By experiment, one obtains for CH4N2S (Pnma, 293 K) an elastic constant C55 of 6.1 GPa.